Table 3. Forbidden gap of some solids
Material	Eg (eV)
Tl2InGaTe4	0.88
InGaZn9O12	3.02
Na2In2GeSe6	2.47
Ga0.51In0.49P	1.9